Another example is Cs₃Bi₂Br₉, with a bandgap of 2.54 eV.

E_g(HgBr₂) = 3.6 eV.

It takes approximately 2.26 eV to lift an electron across the bandgap of CsSnCl1.5Br1.5.

The bandgap in DyOBr amounts to 5.41 eV.